Energy gap
- Ti4Ir2O: 0 eV
- B2Ir3La: 0 eV